Measured properties

- NaNiF3 (Cmcm, 293 K): unit cell (measured) a = 3.03 Å, b = 10.05 Å, c = 7.39 Å, 11.3 Å³ per atom
- Ba2NdNbO6 (C2/m): unit cell (measured) 15.7 Å³ per atom
- La3YSb3 (I-43d): unit cell (measured) a = 9.55 Å
- C9H9ClN2O2 (P-1, 298 K): unit cell (measured) 10.2 Å³ per atom